ScCuCa0.03O2 ($E_g$ = 3.9 eV) is a wide-gap material.

CaGaSi is a metal ($E_g$ = 0 eV).